The forbidden gap of LaIrAs is 0 eV, as it is metallic.

Tl2Sn(AsSe3)2 is characterized by a forbidden gap of about 1.08 eV.